Sr₂GaSbO₆ is a wide-gap material with an energy gap of 3.83 eV.

V₃O₅ is a semiconductor whose energy gap is 0.62 eV.